Measured properties

## Hf0.994Zr0.006SiO4 (I41/amd)
Lab-measured results
highest zone-centre phonon: 1021 cm⁻¹

## C6Br4O2 (P21/c, powder)
Lab-measured results
highest zone-centre phonon: 1680 cm⁻¹

## GaSe (P-6m2, monolayer, monolayer, D3h)
Lab-measured results
highest zone-centre phonon: 310.3 cm⁻¹

## Cd0.075Zn0.925Se (F-43m)
Lab-measured results
highest zone-centre phonon: 221.5 cm⁻¹

## SiP (Cmc21)
Lab-measured results
highest zone-centre phonon: 554 cm⁻¹

## CuSe (P63/mmc, powder, hexagonal CuSe)
Lab-measured results
highest zone-centre phonon: 262 cm⁻¹

## RbO2 (I4/mmm)
Lab-measured results
highest zone-centre phonon: 1141 cm⁻¹

## BaSi2 (Pnma, film, orthorhombic)
Lab-measured results
highest zone-centre phonon: 486 cm⁻¹

## GaP (F-43m)
Lab-measured results
highest zone-centre phonon: 364.2 cm⁻¹

## In0.53Ga0.47As (F-43m, zinc blende alloy, 5 K)
Lab-measured results
highest zone-centre phonon: 252.5 cm⁻¹

## LiNH2 (I-4)
Lab-measured results
highest zone-centre phonon: 3332 cm⁻¹

## GdVO4 (I41/a)
Lab-measured results
highest zone-centre phonon: 830 cm⁻¹